Laboratory data

BaSnO3 (Pm-3m, powder): Approximate solubility limit of Ta on the Sn site in BaSn1-xTaxO3-δ ceramics (x tested in steps of 0.05 up to 0.20): the lattice parameter rises almost linearly with x up to this value and then stays constant, with Ba2SnO4 appearing beyond it by measurement -> value 0.15 Ta fraction x on the Sn site